The bandgap is 1.58 eV for Mn₂Ga₂S₅, 1.6 eV for ErMnO₃, 0.28 eV for MnP₄ (C2/c), 2.5 eV for MnGeN₂, 0 eV for Co₂MnGa and 1.8 eV for BiMnVO₅.